$E_g$(CrBr3) = 1.48 eV. Rb2SnBr3Cl3 is a wide-gap material. Its bandgap is 3.14 eV.